ZnS0.7O0.3
Band gap: 3.1 eV

Sr2Ni0.4Zn0.6TeO6
Band gap: 3.86 eV

NH4Zn2BO3Cl2
Band gap: 6.53 eV

Ag0.5In0.5ZnS2
Band gap: 1.95 eV